Table 4. Band-gap energy of some solids
Material	E_g (eV)
LaFS0.25Se0.75	2.28
NaZrCuS₃	1.4
CeErS₃	1.3
K₂Hg₆S₇	1.51
gallium sesquisulfide (Ga₂S₃)	2.84
GeS0.79Se0.21	1.49
cadmium thiochromite	1.6
CuLa₃GeS₇	2.57
Cu₂CdSiS₄	2.45
thallium monosulfide	0.9